composition & method & value [10^-5 (relative length change ΔL/L)] \\
\hline
MnSe2 (Pa-3, powder, 47.4 K): Discontinuous relative change in length of polycrystalline MnSe2 on cooling through the Néel point (47.4 K) from the paramagnetic to the antiferromagnetic state, divided by the length at 273 K; negative means the ordered state is shorter & experiment & -6.5 \\